| Crystal | $E_g$ (eV) |
|---|---|
| Ag2GeTe3 | 0.25 |
| Zn0.1Cd0.9Te0.1S0.9 | 2.16 |
| TeI (α) | 1.32 |
| Ge30P16Te8 | 0.62 |